In the laboratory, AsH3CS3F6 (P-1) shows a unit cell of 14.74 Å³ per atom. In the laboratory, C7H7Cl2NO2S (P-1, 299 K) shows a unit cell of 12.01 Å³ per atom. In the laboratory, BaCuBi (P63/mmc) shows a unit cell of a = 4.726 Å, c = 9.438 Å, 30.43 Å³ per atom. According to lab measurements, BaTiO3 (R3m) has a unit cell of a = 5.654 Å, c = 6.954 Å, 12.83 Å³ per atom. According to lab measurements, LiNi0.5Co0.5O2 (R-3m) has a unit cell of a = 2.845 Å, c = 14.131 Å. In the laboratory, Sr(ZnAs)2 (P-3m1, powder) shows a unit cell of a = 4.223 Å, c = 7.268 Å. According to lab measurements, C3H5ON (P21/c, 290 K) has a unit cell of 8.56 Å³ per atom. In the laboratory, Ca2EuSbO6 (P21/c) shows a unit cell of a = 5.595 Å, b = 5.852 Å. According to lab measurements, CrGe (P213) has a unit cell of a = 4.798 Å. According to lab measurements, NiH6C6S2N4 (P212121, 293 K) has a unit cell of a = 9.067 Å, b = 9.121 Å, c = 12.07 Å, 13.13 Å³ per atom. According to lab measurements, CoPH3O4 (Pca21) has a unit cell of a = 8.984 Å, b = 7.918 Å, c = 10.139 Å, 10.02 Å³ per atom. In the laboratory, H7C3N2O3 (P21/c, 200 K) shows a unit cell of 8.95 Å³ per atom. According to lab measurements, C8H12N2O4 (P-1, 180 K) has a unit cell of a = 5.487 Å, b = 8.188 Å, c = 11.996 Å. In the laboratory, Cr2Ge2Te6 (R-3, powder, layered rhombohedral, hexagonal setting) shows a unit cell of a = 6.826 Å, c = 20.531 Å. In the laboratory, TlAuF6 (P41212) shows a unit cell of a = 5.732 Å, c = 27.804 Å, 14.27 Å³ per atom. According to lab measurements, YF3 (Pnma) has a unit cell of a = 6.354 Å, b = 6.854 Å, c = 4.395 Å, 11.96 Å³ per atom.